Bandgap
- SmPt₂Si₂: 0 eV
- CsSmGeSe₄: 2.2 eV
- samarium(II) telluride (SmTe): 0.63 eV
- CuSm₃GeS₇: 2.29 eV
- samarium tantalate: 3.68 eV
- samarium: 0 eV
- Nb₂Sn₂O₇: 2.3 eV
- Pb0.83Sn0.17Se: 0.11 eV
- SnS1.76Se0.24: 1.95 eV
- K₂Ag₂SnSe₄: 1.8 eV